Experimental results

CeB4 (P4/mbm, down to 1.8 K, by magnetic susceptibility, on a polycrystal) | experimental | magnetic order none
NaMnO2 (C2/m, by neutron diffraction, on a powder, at low temperature) | experimental | magnetic order antiferromagnetic
MnNi (P4/mmm) | experimental | magnetic order antiferromagnetic
InNi2Tm2 (Cmmm, of the Tm moments, by neutron diffraction, at low temperature, for Tm) | experimental | magnetic order antiferromagnetic
CeSi2Pt (Cmcm, a spin-density wave, at 0.24 K, by neutron diffraction, on a single crystal) | experimental | magnetic order antiferromagnetic
CrNiAs (P-62m, at 4.2 K, by magnetometry, on a polycrystal) | experimental | magnetic order ferromagnetic
Sr2YOsO6 (P21/c, in a type I fcc pattern, by neutron diffraction, at low temperature) | experimental | magnetic order antiferromagnetic
EuRh3Ge7 (R-3c, by magnetisation and heat capacity, on a polycrystal, at low temperature) | experimental | magnetic order antiferromagnetic
Yb3Pt4 (R-3, with k = 0, at 1.4 K, by neutron diffraction, on a powder) | experimental | magnetic order antiferromagnetic
Be2Fe (P63/mmc) | experimental | magnetic order ferromagnetic
NpSb (Fm-3m, in a type-I pattern, by neutron diffraction, on a polycrystal) | experimental | magnetic order antiferromagnetic
LiCoO2 (R-3m, by magnetic susceptibility, on a polycrystal) | experimental | magnetic order none
PuTe (Fm-3m) | experimental | magnetic order none
EuS (Fm-3m, ceramic, rock salt (NaCl type)) | experimental | magnetic order ferromagnetic
CrPO4 (Cmcm, in a spiral pattern) | experimental | magnetic order antiferromagnetic
HoBi (Fm-3m, powder, rock salt) | experimental | magnetic order antiferromagnetic
HoNi2B2C (I4/mmm, powder, body-centred tetragonal) | experimental | magnetic order antiferromagnetic
Yb(FeGe)6 (P6/mmm, of the Fe moments, in a collinear A-type pattern, at 10 K, by neutron diffraction, on a single crystal, for Fe) | experimental | magnetic order antiferromagnetic
PuPd3 (Pm-3m, cubic AuCu3 type) | experimental | magnetic order antiferromagnetic
CaV2O4 (P21/c, monoclinic distorted CaFe2O4-type, 6 K) | experimental | magnetic order antiferromagnetic
GdNi5 (P6/mmm, of the Gd moments, at low temperature, for Gd) | experimental | magnetic order ferromagnetic
CuCrO2 (R-3m, delafossite) | experimental | magnetic order antiferromagnetic
Er6Mn23 (Fm-3m, by magnetisation measurements) | experimental | magnetic order ferrimagnetic
MnTiO3 (R-3, powder, ilmenite, 10 K) | experimental | magnetic order antiferromagnetic